- NaF (Fm-3m): Wavelength of the highest-energy of three ultraviolet absorption peaks reported for Ag+ impurity ions inside the band gap of NaF: value (lab-measured) 202 nm
- Cu3SbS4 (I-42m, polycrystal): Lattice constant a with In on the Sb site, Cu3Sb1-yInyS4 with y = 0.02 to 0.08: highest value of the range 0.5377-0.5380 nm over those samples, slightly down from 0.5384 nm in undoped Cu3SbS4: value (lab-measured) 0.538 nm
- CaF2 (Fm-3m): Wavelength of the shorter-wavelength (higher-energy) of the two main absorption bands that lead doping adds inside the band gap of CaF2; the authors attribute it, with a 'presumably', to lead centres (Pb amount not stated in the abstract): value (lab-measured) 155 nm
- BaLiF3 (Pm-3m): Peak wavelength of the strong Co2+ d-d absorption band (20,000 cm-1) from the high-spin 4T1(F) ground state up to 4T1(P), in BaLiF3 with 0.44 mol% Co presumed on the Li site: value (lab-measured) 500 nm
- W2C (P-31m): Measured lattice constant a of W2C reported as the P-3m1 (anti-CdI2 type) form, a carbon ordering that neutron diffraction has not confirmed; the P-31m form's a, 0.519 nm in the same table, is about sqrt(3) times as long: value (lab-measured) 0.2985 nm
- NaF (Fm-3m, 295 K): Peak wavelength of the ultraviolet absorption band inside the gap of mercury-doped NaF assigned to isolated monovalent Hg+ ions, at room temperature: value (lab-measured) 224 nm
- KCl (Fm-3m): Wavelength of the absorption band from the lowest transition within a single, isolated Cu+ centre in KCl (an impurity band inside the host gap, not the host band edge; dilute Cu): value (lab-measured) 260 nm
- BaF2 (Fm-3m, 295 K): Peak wavelength of the ultraviolet absorption band that Pb2+ doping introduces inside the band gap of BaF2, at room temperature, with a nominal 0.1 mol% PbF2 (a dopant band, not the host's edge): value (lab-measured) 203.1 nm
- NaF (Fm-3m): Long-wavelength onset of the one-photon absorption that Ag+ impurity ions (4d10 to 4d9 5s transitions) add inside the band gap of NaF; the absorption runs from this wavelength to below 180 nm: value (lab-measured) 238 nm
- TiO2 (P42/mnm, film): Approximate wavelength of the optical absorption edge of a rutile film, the same undoped and with 3% of Ti replaced by Co (no shift seen on doping): value (lab-measured) 375 nm
- BaF2 (Fm-3m): Wavelength of the maximum of the optical absorption band that the F centre (fluorine vacancy holding one electron) adds inside the band gap of BaF2, at 77 K or below: value (lab-measured) 611 nm
- Mo (Im-3m, film): Lattice parameter c along the [001] growth direction of the tetragonally distorted Mo layers in one single-crystal Mo/V(001) superlattice, with about 1/3 of the coherency strain relaxed (absolute value; layer thicknesses not stated in the abstract read): value (lab-measured) 0.319 nm
- TiO2 (P42/mnm, powder): Approximate wavelength of the broad, weak sub-gap absorption band that dilute Rh doping (above 0.005 mol%) adds to rutile, assigned to an electron transition from the valence band to the Rh4+ level: value (lab-measured) 620 nm
- Mo (Im-3m, film): Lattice parameter c along the [001] growth direction of the tetragonally distorted V layers in one single-crystal Mo/V(001) superlattice, with about 1/3 of the coherency strain relaxed (absolute value; layer thicknesses not stated in the abstract read): value (lab-measured) 0.298 nm
- CrSb (P63/mmc, film, 30 nm): Lattice period along [0001] of an epitaxial CrSb(-1100) film compressed along [11-20] by 1.0% relative to a regular hexagon; bulk value 0.5463 nm. The c axis lies in the film plane and is held by the substrate, so its elongation is not a free Poisson response to a uniaxial stress: value (lab-measured) 0.5634 nm
- ZrO2 (P42/nmc, film): Wavelength of the room-temperature emission peak assigned to the O vacancy's in-gap level in undoped tetragonal ZrO2, under 325 nm excitation: value (lab-measured) 410 nm